Band gap
- TmNi2B2C: 0 eV
- Ni4Mo: 0 eV